Bandgap
- cadmium tellurite: 3.9 eV
- Li2CdSiS4: 3.76 eV
- cadmium phosphide (Cd3P2): 0.55 eV
- Cd(InTe2)2: 1.15 eV
- cadmium pyrotantalate: 3.35 eV
- Zn0.97Cd0.03Se: 2.66 eV
- cadmium chloride (CdCl2): 6.4 eV
- K2Cd2Te3: 1.93 eV
- elemental cadmium (Cd): 0 eV
- CdAlInS4: 3.2 eV